formula, source, value [Å per unit carbon fraction x]
"Fe3N (P6322, powder): Change in the c lattice constant per unit fraction x of N replaced by C in hexagonal ε-Fe2(N1-xCx)1-z, at fixed total interstitial content (negative: c shrinks; a is largely unaffected). Fitted to samples richer in interstitials than Fe3N (about 1.26 to 1.38 N+C per 3 Fe in the neutron samples)", experimental, -0.057